Experiment gives CaCO3 (R-3c, 295 K) a Poisson's ratio of 0.309.

Experiments find that HfB2 (P6/mmm, polycrystal) has a Poisson's ratio of 0.12.

Experiment gives KF (Fm-3m) a Poisson's ratio of 0.275.